Forbidden gap
- Ce6Si4S17: 2.56 eV
- Hg4BiS2Cl5: 2.52 eV
- NiS2: 0.27 eV
- KGaSnS4: 2.1 eV
- Tl3TaS4: 2.6 eV
- ScCuS2: 2.05 eV